Na2Te3Mo3O16 possesses a bandgap of 2.95 eV. Consider NaCu2O2, which has a bandgap of approximately 2.25 eV.